When Re0.8Os0.2 (P63/mmc) is measured, the unit cell is a = 2.754 Å, c = 4.412 Å.